For SrFBiS2, Eg = 1.07 eV.

Barium copper sulfide fluoride (BaCuSF) has a 3.2 eV bandgap.

LaFS0.81Se0.19 is a semiconductor with a bandgap of 2.53 eV.

Aluminium trifluoride exhibits a bandgap of 11.0 eV.